Cd12Ge17B8O58
Bandgap: 4.27 eV

AgScO2
Bandgap: 3.8 eV